Zr3N4 (I-43d)
Band gap: 1.6 eV

ZrV2
Band gap: 0 eV

Zr5Pt3
Band gap: 0 eV

zirconium(IV) selenide (ZrSe2)
Band gap: 1.2 eV